Measured properties

composition & method & static permittivity \\
\hline
Sr5Nb4O15 (P-3c1, powder) & experiment & 45.2 \\